Take the band gap of caesium metavanadate to be around 3.1 eV. For Ti0.9688V0.0312O2, E_g = 3.22 eV. Ba3(VO4)2 is characterized by a band gap of 3.8 eV. Vanadium(III) iodide (VI3) is a semiconductor. Its band gap is 0.7 eV. What is the band gap of V3Pt? It has none, as it is a metal. Thallium vanadium sulfide possesses a band gap of 1.8 eV. For lanthanum vanadium trioxide (LaVO3), E_g = 1.1 eV. Cerium vanadate (E_g = 1.8 eV) is a semiconductor. LiMgP0.83V0.17O4 exhibits a band gap of about 3.9 eV. Nickel orthovanadate is a semiconductor whose band gap is 2.29 eV.